{"formula": "Ti2InC (P63/mmc, powder, 295 K): Linear coefficient β of the relative cell volume under quasi-hydrostatic pressure, in the fit V/V0 = 1 + βP + γP² from 0 to 53 GPa at room temperature (γ = +2.8e-5 per GPa²); negative means the cell shrinks on compression", "source": "measured", "value [1/GPa]": -0.0053}